Another example is BaV₂SeO₈, with a gap of 2.13 eV.

The accepted value for the gap of Sr₂CdGe₂OS₆ is 3.13 eV.

With a gap of approximately 2.62 eV, TbV₂BiO₈ is a semiconductor.

What is the gap of La₄Se₃O₄? It is 1.89 eV.